Table 9. Bandgap of some solids
Material	Eg (eV)
Cs2NaY0.997Ce0.003Br6	6.16
YCoC	0
YSi	0
Y3Ni	0
Ir3Y	0
Cu3YSe3	0.88